MnRhAs (P-62m, hexagonal Fe2P-type, 6 K) | lab-measured | magnetic order antiferromagnetic
LuMn6Ge6 (P6/mmm, in a helical pattern, at 2 K) | lab-measured | magnetic order antiferromagnetic
CuAs2O4 (P42/mbc, tetragonal trippkeite (schafarzikite type)) | lab-measured | magnetic order ferromagnetic
Mn2VAl (Fm-3m, by neutron diffraction) | lab-measured | magnetic order ferrimagnetic